Bandgap
- LaS3Y: 2.0 eV
- LaCo9Si4: 0 eV
- GaLa3: 0 eV
- lanthanum(III) chloride (LaCl3): 7.0 eV
- Sr0.95La0.05TiO3: 3.02 eV
- La2CaB10O19: 8.3 eV